Going from Nd4InSbS9 to Sr2Sb2S3O2, the band gap rises from 2.12 eV to 2.44 eV.

E_g(antimony sulfide) = 1.7 eV.

The conduction band of RbHgSbSe3 lies about 1.75 eV above its valence band.